Energy gap
- Mo6S3Br6: 1.64 eV
- MgMoO4: 4.97 eV
- Mo2NiB2: 0 eV
- La2Mo3O12: 3.6 eV
- MoWC2: 0 eV
- La2MoO6: 3.65 eV
- Bi2MoO6: 2.7 eV
- Mo0.91W0.09Te2: 0.98 eV
- Gd2MoO6: 3.28 eV
- Bi4MoWO12: 2.59 eV